Table 4. Gap of some solids
Material	E_g (eV)
Cs₂HgSn₃Se₈	1.96
Na₂GeSe₃	2.6
Tl₂SnHgSe₄	1.26
CsZnErSe₃	2.63